Reported measurements

[measured] CaV3O7 (Pnma, 162 K): unit cell = a = 10.418 Å, b = 10.368 Å, c = 5.289 Å, 12.98 Å³ per atom
[measured] LiBr (Fm-3m): unit cell = a = 5.489 Å
[measured] Hf2CoOs5B2 (P4/mbm, polycrystal): unit cell = a = 9.415 Å, c = 3.061 Å
[measured] CrCoPC8O8 (P-1): unit cell = 16.23 Å³ per atom
[measured] Ti0.963Zr0.037O2 (I41/amd, nanostructure): unit cell = a = 3.789 Å, c = 9.498 Å
[measured] C6H11O10N3Cl2 (P-1, 115 K): unit cell = 10.13 Å³ per atom
[measured] ThSiO4 (I41/amd, powder): unit cell = c = 6.327 Å
[measured] HfH2 (I4/mmm): unit cell = a = 3.478 Å, c = 4.361 Å, 8.79 Å³ per atom
[measured] H14PbC4Br4N2 (P-1, 173 K): unit cell = 13.11 Å³ per atom
[measured] Na2TeW2O9 (Cc, 295 K): unit cell = 13.45 Å³ per atom
[measured] EuInCu5 (R-3m, 293 K): unit cell = a = 5.093 Å, c = 30.557 Å, 16.35 Å³ per atom
[measured] C5H4O3NBr (Pna21, 295 K): unit cell = a = 7.637 Å, b = 15.95 Å, c = 5.545 Å, 12.06 Å³ per atom